It takes 4.2 eV to lift an electron across the band gap of SrSiN2.

SrZnSnSe4 has a 2.14 eV band gap.

KSrCO3F exhibits a band gap of 6.36 eV.

Ba0.35Sr0.65Si2 is a semiconductor. Its band gap is about 1.15 eV.

Another example is SrY2S4, with a band gap of approximately 3.1 eV.

Consider SrLaCuS3, which has a band gap of 1.86 eV.

Strontium tin oxide (SrSnO3) has a 4.16 eV band gap.

The conduction band of Sr0.93La0.07TiO3 lies about 3.15 eV above its valence band.

Sr2SnS3F2 is characterized by a band gap of 3.06 eV.

La3SnGa5O14 (E_g = 4.6 eV) is a wide-gap material.